La3TaO7 is characterized by a band gap of about 4.6 eV.

LiNb0.75Ta0.25O3 possesses a band gap of 4.1 eV.

CoTa3S6 is a metal, with no band gap.

KTa0.5Nb0.5O3 is a wide-gap material. Its band gap is about 3.6 eV.

For RbLaTa2O7, the band gap is around 3.88 eV.

K7TaAs4 has a band gap of about 1.8 eV.